Ba3(VO4)2 is a wide-gap material. Its band gap is 3.8 eV. For Cu3O4V, the band gap is 1.17 eV.